Laboratory data

- ZnCu2GeSe4 (I-42m, film): Raman frequency of an extra mode, absent from pure Cu2ZnGeSe4, seen with 29-31% of the Se replaced by S (only a shoulder at 17% S): value (measured) 223 cm-1
- CdSe (F-43m): Frequency of the dominant Zn-Se TO phonon (middle of three TO modes) in zincblende Cd1-xZnxSe at x = 0.83: value (measured) 202 cm-1
- ZnCu2GeSe4 (I-42m, film): Raman frequency of the mixed S-Se mode that appears in Cu2ZnGeSe4 on alloying, with 27% of the Se replaced by S (it moves up with more S): value (measured) 221 cm-1
- S (R-3, polycrystal, 295 K): Raman frequency of the Eg ring-bending mode of rhombohedral S6 compressed to 20.0 GPa at room temperature (203 cm-1 at ambient pressure in earlier work): value (measured) 233.3 cm-1
- HfN (Fm-3m): Upper acoustic-band Raman peak (longitudinal Hf vibrations near the zone boundary) under 32 GPa of compression without a pressure medium; up from 169 cm-1 at zero pressure: value (measured) 187 cm-1
- NaBr (Fm-3m, 7 K): Frequency of the infrared-active localized vibration of a dilute H- ion replacing Br- in NaBr (U centre, of order 1e18 H- per cm3), at 7 K; it lies far above the host's highest lattice frequency of 201 cm-1: value (measured) 495.8 cm-1
- AgTe3I (Pmna, 295 K): Wavenumber of the upper Te-Te ring-stretching Raman band at room temperature with one third of the Te replaced by Se (AgISeTe2); it is lowered from 180 cm-1 in pure AgTe3I: value (measured) 174 cm-1
- ZrGeO4 (I41/a): Raman position of the GeO4 rotation (librational) band in ZrGeO4 with 10-15% Ti substituted on the Ge site; Ti lowers it from 295.3 cm-1 in the undoped crystal: value (measured) 286.2 cm-1
- NiO (Fm-3m, film, 71 nm, 15 K): In-plane polarized zone-centre TO phonon (the strong, upper component of the magnetically split pair) of a relaxed (001) NiO film at 0.0% biaxial strain, at about 15 K; the zero-strain reference for strained films: value (measured) 404.5 cm-1
- Li2O (Fm-3m, powder, 295 K): Frequency of the Raman-active T2g mode of antifluorite Li2O compressed to 50 GPa at room temperature, from a fit to the measured Raman shifts against pressure: value (measured) 758 cm-1
- TaTe4 (P4/mcc, 295 K): Frequency of the lowest Eg Raman mode (Te-dominated) with all Ta replaced by Nb (x = 1 in Ta1-xNbxTe4), up smoothly from 80.4 cm-1 in TaTe4 (x = 0), at room temperature: value (measured) 87.2 cm-1
- Nb3Br8 (R-3m, nanostructure, 2 layers): Downshift of the strongest Eg Raman mode of Nb3Br8, at 247.94 cm-1, on thinning from bulk to a bilayer (247.24 cm-1), at room temperature (bulk minus bilayer; positive means softer in the bilayer): value (measured) 0.7 cm-1
- ZnO (P63mc): Energy of the 1s to 2p electronic transition of the shallow donor formed by hydrogen on an oxygen site (H_O) in ZnO (2p level above the 1s ground state), at trace hydrogen content: value (measured) 265 cm-1
- TiO2 (I41/amd, film): frequency of the upper Eu transverse optical mode under in-plane tensile strains of 0.50% along a and 0.40% along b (435 cm-1 in an unstrained single crystal): value (measured) 434.1 cm-1
- Ga2O3 (R-3c, film): Frequency of the upper A2u infrared TO phonon of corundum Ga2O3 with 7% of Ga replaced by Al; up from 545.0 cm-1 with no Al: value (measured) 550.2 cm-1
- GaP (F-43m, nanostructure): Room-temperature zone-centre TO phonon frequency (A1 and E1 coincide) of GaP grown in the wurtzite structure instead of zinc blende (the frequency itself, not a shift): value (measured) 363.4 cm-1